Eg(Sr₂CaWO₆) = 3.6 eV.

The gap of Ba0.35Sr0.65Si2 is 1.15 eV.

The gap in BaSrInO₃F amounts to about 4.08 eV.

SrSnP has a gap of 0 eV. It is a metal.

Take the gap of SrCuSF to be about 3.1 eV.

SrGa₂Te₄ is a semiconductor. Its gap is 0.93 eV.